IrNb is a metal, with no band gap.

Take the band gap of BYNO to be around 3.8 eV.

For ScNb(PbO3)2, $E_g$ = 3.2 eV.

The band gap in NbS2Cl2 amounts to about 1.89 eV.

Nb3As is a metallic conductor, and has no band gap.

NbBe2 is a metallic conductor, and has no band gap.